{"formula": "ZnS (F-43m)", "source": "experimental", "spin orbit splitting [eV]": 0.067}
{"formula": "InAs (F-43m)", "source": "experimental", "spin orbit splitting [eV]": 0.38}